Consider Na2IrO3, which has an energy gap of 0.42 eV.

V2O5 has a 2.24 eV energy gap.

What is the energy gap of BiTaO4? It is about 2.7 eV.

The accepted value for the energy gap of Sr2SnO4 is 4.6 eV.

The energy gap in FeCr2O4 amounts to about 2.5 eV.

With an energy gap of approximately 4.3 eV, La2TeO6 is a wide-gap material.